Laboratory data

formula & method & unit cell \\
\hline
Bi3Se4 (R-3m) & experiment & a = 4.22 Å, c = 40.4 Å, 29.67 Å³ per atom \\
LiPrS2O8 (P21/c) & experiment & 12.90 Å³ per atom \\
Ca2Lu0.99Eu0.01SbO6 (P21/c) & experiment & a = 5.571 Å, b = 5.753 Å \\
Fe3O4 (Fd-3m, 12 K) & experiment & a = 8.387 Å, 10.54 Å³ per atom \\
TlBiS2O8 (P-1) & experiment & 14.17 Å³ per atom \\
YGa1.94Al0.06 (P6/mmm, film) & experiment & a = 4.198 Å, c = 4.085 Å \\
TbPo (Fm-3m) & experiment & a = 6.254 Å, 30.58 Å³ per atom \\
Sr2Ge (Pnma) & experiment & a = 8.13 Å, b = 5.2 Å, c = 9.58 Å \\
H4CN2O (P-421m, 60 K) & experiment & a = 5.572 Å, c = 4.686 Å, 9.09 Å³ per atom \\
AgPb12SbTe14 (Fm-3m, NaCl-type (rock salt), Ag/Sb/Pb disordered on cation site) & experiment & a = 6.425 Å \\
Ce2Pd2Cd (P4/mbm) & experiment & a = 7.779 Å, c = 3.933 Å \\
SiS2 (I-42d) & experiment & a = 5.42 Å, c = 8.718 Å, 21.34 Å³ per atom \\
Pb2ClOF (Cmme) & experiment & a = 5.727 Å, b = 12.541 Å, c = 5.722 Å, 20.55 Å³ per atom \\
ZnHg(SCN)4 (I-4) & experiment & c = 4.441 Å \\
Cs2WO1.08Cl4.92 (Fm-3m, 100 K) & experiment & a = 10.23 Å \\
Cs3TaI8O24 (P31c, 293 K) & experiment & a = 8.077 Å, c = 23.426 Å, 18.38 Å³ per atom \\
Ca5Sb3 (P63/mcm) & experiment & a = 9.031 Å, c = 7.025 Å, 31.02 Å³ per atom \\
K2Ni2S3O12 (P213) & experiment & a = 9.843 Å, 12.55 Å³ per atom \\
Al2O3 (C2/m, powder) & experiment & a = 11.86 Å, c = 5.63 Å \\
BiSCl0.598I0.402 (Pnma) & experiment & a = 8.252 Å, b = 4.074 Å, c = 9.934 Å \\
EuPSe3 (P21/c) & experiment & 26.50 Å³ per atom \\
AsS24I3 (R3m) & experiment & a = 24.739 Å, c = 4.412 Å, 27.84 Å³ per atom \\
YFeO3 (Pnma, powder, 295 K) & experiment & a = 5.601 Å, b = 7.613 Å, c = 5.285 Å \\
C26H10N4S4 (P-1) & experiment & a = 7.523 Å, b = 7.887 Å, c = 9.25 Å \\
C8H7GdNO7 (P-1, 128 K) & experiment & 10.03 Å³ per atom \\
Ba3Mg3(BO3)3F3 (Pna21, orthorhombic Pna21 polymorph) & experiment & a = 8.074 Å, b = 15.307 Å, c = 8.822 Å \\
EuC6P2O11N3H10 (C2/c, 103 K) & experiment & 10.61 Å³ per atom \\
C16H18MnN2O11 (C2/c, 293 K) & experiment & 9.27 Å³ per atom \\
CoZrF6 (R-3) & experiment & c = 13.982 Å \\
C9H8ClNO5 (P-1, 136 K) & experiment & 10.48 Å³ per atom \\
Li8TeN2 (I41md, powder) & experiment & a = 7.217 Å, c = 10.284 Å \\
CsSnBr0.99Cl2.01 (Pm-3m) & experiment & a = 5.664 Å \\